Values from experiment

EuYb2O4 (Pnma, powder) | lab-measured | unit cell b = 3.36 Å